Zn2NCl
Bandgap: 3.21 eV

ZnCdSe2
Bandgap: 2.1 eV

Cu2ZnSn0.5Ge0.5S4
Bandgap: 1.94 eV

ZnSnP14
Bandgap: 1.6 eV